Some typical values of the band-gap energy are 1.87 eV for CuGaS0.5Se1.5 and 1.65 eV for GaP0.2As0.8.